| formula | value [at.% Co], lab-measured |
|---|---|
| Ru (P63/mmc, film, 18 nm, 298 K): Co content at which magnetic order sets in at room temperature when Co replaces Ru in hcp Ru-Co alloy films; films with less Co than this show no magnetic order at 298 K | 60 |